BaHf0.64Zr0.36S3 has a wider energy gap (1.96 eV) than AgSb0.3Bi2.7S5 (0.6 eV). Take the energy gap of CaS to be 4.4 eV. The energy gap of CsBa₂SnS₄Cl is about 2.6 eV. What is the energy gap of YS? It has none, as it is a metal. The energy gap in AgHgPS₄ amounts to about 2.63 eV. For AgBi₃S₅, Eg = 0.6 eV. AsSBr is a semiconductor. Its energy gap is about 2.5 eV. The conduction band of Cu0.645Ga0.615Ge0.38S2 lies approximately 2.28 eV above its valence band. Pb₄(BO₃)₂SO₄ is known to have an energy gap of about 3.65 eV.